| compound | unit cell, measured |
|---|---|
| Dy5Pt2In4 (Pbam, polycrystal, 295 K) | c = 3.627 Å |
| SrTa2Bi2O9 (I4/mmm) | a = 3.927 Å, c = 25.142 Å, 13.85 Å³ per atom |
| FePt (P4/mmm, polycrystal) | c = 3.714 Å |
| BaLa2BeO5 (P21/c) | 14.01 Å³ per atom |
| Al0.9Mg0.03Zn0.07 (Fm-3m, fcc solid solution) | a = 4.053 Å |
| Eu(GePt)2 (P21/c) | a = 9.731 Å, b = 4.446 Å, c = 8.823 Å |
| RbIO4 (I41/a, 150 K) | c = 12.876 Å |
| GePd (Pnma) | a = 5.782 Å, b = 3.481 Å, c = 6.259 Å, 15.75 Å³ per atom |
| Mg1.07Ga1.93O4 (Fd-3m) | a = 8.281 Å |
| TiMn2 (P63/mmc) | a = 4.833 Å, c = 7.938 Å, 13.38 Å³ per atom |
| C8H7ClO2Ru (P21/c, 150 K) | b = 9.919 Å |
| TlVO3 (Pbcm) | a = 5.16 Å, b = 11.22 Å, c = 5.73 Å |
| BaVOF4 (Fdd2) | a = 7.92 Å, b = 27.608 Å, c = 7.375 Å, 14.40 Å³ per atom |
| Ho2MnNiO6 (P21/c, powder, 295 K) | a = 5.21 Å, b = 5.529 Å |
| BaGa2As2 (P21/c, 200 K) | 25.62 Å³ per atom |
| Ba2Nd2Co4O11 (Pmmm) | a = 3.893 Å, b = 7.57 Å, c = 7.842 Å, 12.16 Å³ per atom |
| Ba4Pb3O10 (I4/mmm, powder) | a = 4.287 Å, c = 30.217 Å |
| K2W3SeO12 (P21/c, alpha, monoclinic, K2W3TeO12 type three-dimensional framework, P21/n setting, 293 K) | a = 7.231 Å, b = 11.486 Å, c = 12.649 Å |
| MgCr2O4 (I41/amd, powder, 10 K) | a = 5.896 Å, c = 8.321 Å |
| C2HO4N3 (P21/c, 153 K) | 11.83 Å³ per atom |
| Ca3Al2Si3O12 (Ia-3d, 205 K) | a = 11.844 Å, 10.38 Å³ per atom |
| LiFeAs (P4/nmm, 300 K) | a = 3.776 Å, c = 6.357 Å |
| Tl2PtCl6 (Fm-3m) | a = 9.755 Å, 25.79 Å³ per atom |
| Co0.2Fe0.8Ge (P213, film) | a = 4.68 Å |